Measured properties

ZnO (P63mc): Solubility limit of S in bulk wurtzite ZnO: the largest fraction x of O replaced by S in single-phase ZnO1-xSx mixed crystals; higher x, up to 0.96, gives two phases (synthesis temperature not given in the abstract) by measurement -> value 0.05 fraction of O sites